Mo2Re is a metal (E_g = 0 eV). For V3Re, the band gap is zero. The band gap of Cd2Re2O7 is 0 eV, as it is metallic. Re is a metal (E_g = 0 eV). ReSeS is a semiconductor with a band gap of 1.39 eV. Re24Sc5 has no band gap: it is a metal.